Some typical values of the band gap are 1.8 eV for Ag2CrO4 and 0.99 eV for AgIn5Te8 (alloy).